Reported measurements

Experiment gives LuNi0.92Co0.08Sb (F-43m, 295 K) a transverse speed of sound of 2.6 km/s.

Experiments find that CuInSe2 (I-42d, polycrystal, 295 K) has a transverse speed of sound of 2 km/s.

Experiments find that CoCu2SnS2Se2 (I-42m, 97% dense, 295 K) has a transverse speed of sound of 2.2 km/s.

Experiment gives SrCl2 (Fm-3m, 195 K) a transverse speed of sound of 2.2 km/s.